What is the energy gap of NdSF? It is 2.6 eV.

Nd₂Sn₂O₇ has an energy gap of 3.5 eV.

NdCuO₂ is characterized by an energy gap of 3.14 eV.

Nd₂O₃ has a 4.6 eV energy gap.

The energy gap of SrNdCuS₃ is approximately 1.94 eV.

The energy gap of Nd₂S₃ (2.65 eV) is narrower than that of Pb₃Nb₄O₁₃ (2.95 eV).

NbCu₃Se₄ is a semiconductor with an energy gap of 2.14 eV.

Nb0.6Ru0.4 is a metal, with no energy gap.

NbO₂ exhibits an energy gap of approximately 0.88 eV.